For Na2In2GeSe6, the bandgap is approximately 2.47 eV. Na6Si3S8O possesses a bandgap of around 3.57 eV. What is the bandgap of NaSnAs? It is around 0.65 eV. Na3Si17 is metallic, so its bandgap is 0 eV. The bandgap of NaSnAsS4 (2.17 eV) is narrower than that of Na2ZnSn2S6 (2.71 eV). Another example is Na2SrGeS4, with a bandgap of 3.8 eV. Pb3Na has no bandgap: it is a metal. NaInSnS4 is characterized by a bandgap of 2.4 eV. Sodium bromate (NaBrO3) possesses a bandgap of around 4.85 eV.